For AgBiI4, $E_g$ = 1.72 eV. AgSb0.3Bi2.7S5 ($E_g$ = 0.6 eV) is a semiconductor.